For Mn2Ga2S5, $E_g$ = 1.58 eV. For Mn3Pt, the band gap is zero. Li2MnSnSe4 exhibits a band gap of approximately 2.03 eV. Manganese difluoride (MnF2) has a band gap of 9.0 eV.